Measured properties

Al1.977Fe0.028Si0.995O5 (Pnma, along c, 273 K) by measurement -> linear thermal expansion coefficient 2.1 10⁻⁶/K
ReO3 (Pm-3m, 295 K) by measurement -> linear thermal expansion coefficient 0.8 10⁻⁶/K
BaRuO3 (R-3m, 9-layer polytype, powder, 323 to 873 K) by measurement -> linear thermal expansion coefficient 15 10⁻⁶/K
Mo0.464V0.536 (Im-3m, 293 to 1073 K) by measurement -> linear thermal expansion coefficient 8.4 10⁻⁶/K
Nb (Im-3m, 295 K) by measurement -> linear thermal expansion coefficient 7.1 10⁻⁶/K
GaFeO3 (Pna21, powder, along a, 296 to 1368 K) by measurement -> linear thermal expansion coefficient 9.3 10⁻⁶/K
Al1.996Fe0.004SiO5 (Pnnm, along a, 300 to 1273 K) by measurement -> linear thermal expansion coefficient 13 10⁻⁶/K
MoB2 (R-3m, powder, in the basal plane, 300 K) by measurement -> linear thermal expansion coefficient 5.8 10⁻⁶/K